Band gap
- Al0.2Ga1.8O3: 4.79 eV
- GAG (Gd₃Al₅O₁₂): 5.87 eV
- trimanganese tellurate: 2.6 eV
- Sr₂GaO₃CuSe: 1.86 eV
- silver metaniobate (AgNbO₃): 2.8 eV
- BaZr0.96Fe0.04O3: 3.4 eV
- Ce₂TeO₂: 2.1 eV
- Ti(SnO₂)₂: 1.5 eV
- PrMnO₃: 1.0 eV
- chromia: 3.4 eV